Laboratory data

Mg (P63/mmc, for ²⁵Mg, at 4.2 K, by nuclear magnetic resonance, on a polycrystal, for Mg) by measurement -> quadrupole coupling 0.324 MHz
CaMg(SiO3)2 (C2/c, for ²⁵Mg, by magic-angle-spinning NMR, on a powder, for Mg) by measurement -> quadrupole coupling 2.1 MHz
Bi2Ga4O9 (Pbam, for ²⁰⁹Bi, at 77 K, by nuclear quadrupole resonance, on a powder, for Bi) by measurement -> quadrupole coupling 608.3 MHz
TiB2 (P6/mmm, for ⁴⁹Ti, at room temperature, by nuclear magnetic resonance, for Ti) by measurement -> quadrupole coupling 12.34 MHz
NbSe2 (P63/mmc, roughly, for ⁹³Nb, above the charge-density-wave transition, by nuclear magnetic resonance, for Nb) by measurement -> quadrupole coupling 62 MHz
GaN (P63mc, for ⁶⁹Ga, by nuclear magnetic resonance, on a polycrystal, for Ga) by measurement -> quadrupole coupling 2.8 MHz
LaAlO3 (R-3c, give or take 0.4, for ¹³⁹La, by nuclear magnetic resonance, on a powder, for La) by measurement -> quadrupole coupling 7.1 MHz
BN (P63/mmc, for ¹¹B, at room temperature, by nuclear quadrupole resonance, on a flake about 30 nm thick, for B) by measurement -> quadrupole coupling 2.922 MHz
Br7CsNb3S (P21/c, roughly, for ¹³³Cs, at room temperature, by magic-angle-spinning NMR, on a polycrystal, for Cs) by measurement -> quadrupole coupling 0.25 MHz
NbB2 (P6/mmm, for ⁹³Nb, by nuclear magnetic resonance, on a powder, for Nb) by measurement -> quadrupole coupling 33.6 MHz
La2Sn2O7 (Fd-3m, roughly, for ¹³⁹La, by wideline NMR, on a powder, for La) by measurement -> quadrupole coupling 79 MHz